LaNiO3 is a metal (E_g = 0 eV). The bandgap of La7Pd3 is 0 eV, as it is metallic.